The conduction band of (Al0.11Ga0.89)2O3 lies approximately 4.88 eV above its valence band.

It takes 3.46 eV to lift an electron across the bandgap of ScV0.5P0.5O4.

The valence and conduction bands of strontium bismuth niobium oxide are separated by approximately 3.43 eV.

ScV0.1P0.9O4 is known to have a bandgap of around 4.24 eV.

BIT (Bi4Ti3O12) exhibits a bandgap of 3.1 eV.

How wide is the bandgap in Ca2FeOsO6? It's 1.2 eV.

Another example is gadolinium aluminum garnet, with a bandgap of 5.87 eV.

Cobalt(II) chromite is a semiconductor. Its bandgap is 2.5 eV.

BiGdO3 is characterized by a bandgap of about 2.25 eV.

The valence and conduction bands of ZnFe4CoO8 are separated by 1.31 eV.